It takes 2.24 eV to lift an electron across the band gap of Cs₃AuP₂Se₈.

What is the band gap of UPt₄Au? It has none, as it is a metal.

NaAu(IO₃)₄ is known to have a band gap of 2.6 eV.

The band gap of USnAu is 0 eV, as it is metallic.